Hg3AsSe4I is known to have a band gap of approximately 2.13 eV.

Eg(Cu1.95Zn1.1Sn0.96Se4) = 1.01 eV.

Ti3Se4 is a metal, with no band gap.

Take the band gap of K4GeSe4 to be about 2.46 eV.

Cs3AuP2Se8's band gap is 2.24 eV.

For Nb2Se3, the band gap is zero.

For germanium diselenide, the band gap is approximately 2.5 eV.

Re6Se8Cl2 has a band gap of about 1.58 eV.

SnS0.3Se0.7 is a semiconductor whose band gap is 0.91 eV.

Take the band gap of Ag8SnSe6 to be about 0.82 eV.